Table 2. Gap of some solids
Material	E_g (eV)
PbI₂	2.32
RbPb₂Nb₃O₁₀	2.6
Pb₂Se₂O₇	3.49
Pb0.9Cd0.1I2	2.4
Ag₂PbGeS₄	1.68
CePdIn	0